Laboratory data

By experiment, one obtains for RuPt3 (Fm-3m) a unit cell of a = 3.88 Å.
By experiment, one obtains for SrAl2Se4 (Cccm) a unit cell of b = 10.82 Å.